Pr2TeO2 is a semiconductor. Its energy gap is 2.6 eV. $E_g$(CuRhO2) = 1.9 eV. The accepted value for the energy gap of LiNb0.75Ta0.25O3 is around 4.1 eV. The valence and conduction bands of Bi2O2(BO2(OH)) are separated by 2.85 eV. FeNb2O6 has a 2.08 eV energy gap. Consider GdFeO3, which has an energy gap of 2.21 eV.